La4Ge3S6O6
Band gap: 3.67 eV

BaAlBO3F2
Band gap: 7.52 eV